AuGa2
Gap: 0 eV

UAu2Si2
Gap: 0 eV

Au2Al
Gap: 0 eV

Au5Sn
Gap: 0 eV

gold (Au)
Gap: 0 eV

EuAuAs
Gap: 0 eV